| Compound | Band gap (eV) |
|---|---|
| bismuth disulfide (BiS2) | 1.1 |
| RbZnAgS2 | 2.05 |
| LaFS0.11Se0.89 | 2.23 |
| HgGaInS4 | 2.41 |
| CoNb3S6 | 0 |
| FePS | 0.25 |